The accepted value for the band gap of RbZn2BBr2O3 is approximately 5.79 eV. Cs3Bi2Br6.75Cl2.25 is a semiconductor. Its band gap is 2.67 eV. CuAlBr3Cl possesses a band gap of approximately 4.39 eV. CuSe3Br possesses a band gap of around 2.0 eV. Eg(potassium bromide) = 7.4 eV. Magnesium dibromide possesses a band gap of 8.2 eV. The band gap in RbSn2Br5 amounts to around 3.08 eV. Titanium(III) oxybromide (TiOBr) is a semiconductor whose band gap is 1.65 eV. It takes 2.22 eV to lift an electron across the band gap of Hg3Se2Br2. KZn2BO3Br2 (Eg = 5.93 eV) is an insulator.